Bandgap
- InGaZn9O12: 3.02 eV
- lithium zinc nitride: 1.98 eV
- RbZnAgS2: 2.05 eV
- Zn0.83Cd0.17Se: 2.49 eV
- zinc silicate: 5.4 eV
- Zn3Ta2O8: 4.5 eV
- Li0.2Zn0.8Ge1.2Ga0.8N3: 3.16 eV
- LaMgZn2: 0 eV
- zinc hydroxide fluoride (Zn(OH)F): 3.6 eV
- zinc indium telluride: 1.4 eV